Ca3V2O8
Bandgap: 3.55 eV

CdAl2S4
Bandgap: 4.2 eV

Cd4GeSe6
Bandgap: 1.77 eV

Li2CdGeS4
Bandgap: 3.15 eV

Zn5CdSe6
Bandgap: 2.43 eV

Cd0.9Be0.1Te
Bandgap: 1.72 eV

Cu2CdSnS4
Bandgap: 1.38 eV

Na6Cd7S10
Bandgap: 2.62 eV

CdGa2S2Se2
Bandgap: 2.67 eV

K2Cd(SeO3)2
Bandgap: 4.77 eV